Bandgap
- KHfCuSe3: 1.3 eV
- KLaTiO4: 4.09 eV